Band-gap energy
- Sr2CdGe2OS6: 3.13 eV
- Sr3BiN: 0.89 eV